Table 2. Band gap of some solids
Material	Eg (eV)
CuSe2Cl	1.45
CuSe2	0
SnSe0.9Te0.1	0.76
TlInSe2	1.21